| Material | $E_g$ (eV) |
|---|---|
| Pb0.6Ge0.4Se | 0.4 |
| Cs₂ZnGe₃Se₈ | 2.31 |
| BaCdGeSe₄ | 1.77 |
| Ca₃Ir₄Ge₄ | 0 |
| RbSmGeSe₄ | 2.2 |
| EuIr₄In₂Ge₄ | 0.26 |